Band gap
- LiNb0.75Ta0.25O3: 4.1 eV
- Li3InP2: 1.99 eV
- LiNb0.55Ta0.45O3: 3.97 eV
- LiGaSiS4: 4.11 eV